Band gap
- EuErCuS3: 1.93 eV
- Cu1.93Zn0.98Si1.03Se4: 2.22 eV
- Cu3V2O8: 2.0 eV
- RbCuZrSe3: 0.95 eV
- CuGa0.3Al0.7O2: 2.1 eV
- CuYO2: 3.5 eV
- Cu6Ge6O24H12: 3.76 eV
- KCuLa2S6: 2.4 eV
- CuAlTe2: 2.06 eV
- Cu5Zn8: 0 eV